For Ba3In2Cu2Se2O5, the band gap is 1.32 eV. The band gap of Nd4Se3O4 is around 1.87 eV. La3GaS5O is a semiconductor. Its band gap is 2.3 eV. CaLa2Ti3O10 exhibits a band gap of around 3.4 eV.